Take the band gap of Cd0.877Zn0.123Te to be 1.58 eV.

The band gap in Cd0.9482Zn0.0518Te amounts to 1.54 eV.

For Ca₂CdAs₂, $E_g$ = 1.0 eV.

Zn0.83Cd0.17Se is a semiconductor with a band gap of 2.49 eV.